B (β-rhombohedral) has a 1.56 eV band gap.

What is the band gap of LuRh4B4? It has none, as it is a metal.

AuPb2 has no band gap: it is a metal.

Consider CsAu(IO3)4, which has a band gap of 2.6 eV.

The accepted value for the band gap of K2Au4CdS4 is 2.79 eV.

Cs2Au2I6 ($E_g$ = 1.31 eV) is a semiconductor.

Consider Tl2Au4S3, which has a band gap of about 1.63 eV.

The band gap of AgTe4Au is 0 eV, as it is metallic.

AuGa2 is metallic, so its band gap is 0 eV.

Gold monoselenide (AuSe) exhibits a band gap of about 0.6 eV.